Eg(TlSbSe2) = 0.82 eV.

For Ag3Sb, the band gap is zero.

SbAs is metallic, so its band gap is 0 eV.

The band gap of Na3Sb is 1.1 eV.

KV3Sb5 has a band gap of 0 eV. It is a metal.

Ba2Sb2O2S3 is a semiconductor. Its band gap is approximately 2.78 eV.

The band gap in Y2InSbO7 amounts to about 2.62 eV.

The band gap in Ca6As1.01Sb0.99N2 amounts to about 1.5 eV.

For PtSbS, the band gap is zero.

Ag5SbS4's band gap is about 1.6 eV.